Measured properties

KEuF4 (Fm-3m) by measurement -> unit cell a = 5.829 Å
KSmPdO3 (C2/m, 294 K) by measurement -> unit cell 15.23 Å³ per atom
CuH12C5Br3N (C2/c, 296 K) by measurement -> unit cell 11.66 Å³ per atom
LuVO3 (Pnma) by measurement -> unit cell a = 5.561 Å
CaFe2Si2 (I4/mmm, powder) by measurement -> unit cell c = 10.185 Å
Ho2NiAl4Ge2 (I4/mmm, polycrystal) by measurement -> unit cell c = 19.261 Å
NbFeGa (P63/mmc) by measurement -> unit cell a = 4.969 Å
Na6Mg2C4SO16 (Fd-3, 298 K) by measurement -> unit cell a = 13.904 Å, 11.59 Å³ per atom
SmRu4Sn6 (I-42m) by measurement -> unit cell a = 6.861 Å
Cs2KBiF6 (Fm-3m) by measurement -> unit cell a = 9.558 Å, 21.83 Å³ per atom
FeH12C2N2Cl4 (Pccn, 300 K) by measurement -> unit cell a = 7.21 Å, b = 7.21 Å, c = 19.19 Å, 11.88 Å³ per atom
FeGe (P213, powder, cubic B20, 295 K) by measurement -> unit cell a = 4.699 Å